Experimental results

[measured] HfNCl (R-3m, powder): Superconducting transition temperature of beta-HfNCl with about 30% of its Cl sites vacant (HfNCl0.7); the vacancies dope electrons into the HfN layers, and the stoichiometric crystal is a non-superconducting semiconductor: value = 24 K
[measured] Ca(CoAs)2 (I4/mmm): Néel temperature (A-type antiferromagnetic order, moments along c) of Sn-flux-grown CaCo1.86As2, in which 7% of the Co sites are vacant; the value itself, not a shift: value = 52 K
[measured] CrTe (P63/mmc, nanostructure, 37 nm): Ferromagnetic Curie temperature of a single (0001) CrTe crystal 37 nm thick, from the anomalous Hall effect; a 20 micrometre bulk crystal gave 330 K: value = 360 K
[measured] MnCoGe (P63/mmc, polycrystal): Curie temperature (ferromagnetic order, second-order transition, on heating) of single-phase hexagonal Ni2In-type Mn0.73Cr0.27CoGe, that is MnCoGe with 27% of the Mn replaced by Cr: value = 190 K
[measured] CaCu2O3 (Pmmn, powder): Antiferromagnetic Neel temperature at x = 1 of the series Ca1-xCoxCu2O3 (all Ca replaced by Co, same Pmmn structure); it rises systematically with Co content from 27 K in undoped CaCu2O3: value = 215 K
[measured] VPO4 (Cmcm, powder): Temperature (uncertainty 0.5 K) of the change between two antiferromagnetic orders of the V spins: commensurate below it, with propagation vector (1/2 0 0) and spins antiparallel within and between the chains along c, and incommensurate above it up to the Néel point: value = 10.3 K
[measured] Cr2HgSe4 (Fd-3m): Ferromagnetic Curie temperature of a HgCr2Se4 single crystal with 2% Au in place of Hg (higher than the 110 K of undoped crystals in the same study): value = 121 K
[measured] In2FeS4 (Fd-3m): Temperature of the antiferromagnetic-like transition (below which the magnetisation falls on cooling) in a 5 T field, for spinel FeIn2S3.6Se0.4, that is FeIn2S4 with 10% of its S replaced by Se; the temperature itself, not a shift: value = 12.4 K
[measured] MnPt3 (Pm-3m, film, 73.4 nm, (001) face): Ferromagnetic Curie temperature of a 73 nm (nominally 70 nm) epitaxial (001) MnPt3 film on MgO with a Pt cap. It is the thickest of a series in which the Curie temperature rises with thickness, from 309 K at nominally 20 nm to 344 K here; strain and chemical order also vary with thickness: value = 344 K
[measured] LiTaO3 (R3c): Ferroelectric Curie temperature of congruent LiTaO3 with no Nb, the reference point of a series in which Nb replaces Ta: value = 873 K
[measured] FeB (Pnma): Curie temperature of beta-FeB, below which the Fe spins order ferromagnetically (parallel): value = 578 K
[measured] Cr2CuS4 (Fd-3m, polycrystal): Ferromagnetic Curie temperature with 10% of the Cu replaced by Zn, Cu0.9Zn0.1Cr2S4 (420 K without Zn in the same work): value = 390 K
[measured] N2 (P63/mmc): Temperature (ITS-90) of the orientational-ordering transition of solid nitrogen at low pressure: hexagonal, orientationally disordered beta-N2 (P6_3/mmc) is stable above it and cubic, ordered alpha-N2 (Pa-3, also described as P2_13) below it: value = 35.62 K
[measured] Mn3Ge (P63/mmc, film, 10 nm): Néel temperature (±10 K; antiferromagnetic order, no net moment detected) of stoichiometric Mn3Ge stabilized by epitaxy in the cubic L12 (Pm-3m) structure instead of hexagonal P63/mmc: value = 490 K
[measured] NdO (Fm-3m, film, (001) face): Highest temperature at which weak ferromagnetic order (non-zero remanent magnetization and anomalous Hall effect) persists in 9 nm and 12 nm thick NdO (001) films, far above the main Curie temperature (19 K in a 45 nm film): value = 40 K
[measured] MoP (P-6m2): Superconducting transition temperature (onset of the resistance drop, run 1) at 61.5 GPa, up from 2.5 K at 46.7 GPa. Solid cBN/epoxy insulation, so not strictly hydrostatic: value = 3 K